Table 2. Energy gap of some solids
Material	E_g (eV)
KF	10.8
K7TaAs4	1.8
K2Zn3S4	3.7
K2ZnSe2	3.4